The conduction band of CaMg2AlN3 lies 3.54 eV above its valence band. CaMo6S8 is a metal (E_g = 0 eV). The accepted value for the band gap of CaF2 is 12.0 eV. It takes approximately 3.5 eV to lift an electron across the band gap of CaTiO3. CaV2O4 is a narrow-gap material whose band gap is 0.07 eV. Take the band gap of Ca5Ga2Sb6 to be 0.43 eV.